[measured] TaSe2 (P-3m1, powder, 3 K): unit cell = a = 3.47 Å, c = 6.256 Å
[measured] PdTe0.33Bi0.67 (P63/mmc, 295 K): unit cell = a = 4.198 Å, c = 5.686 Å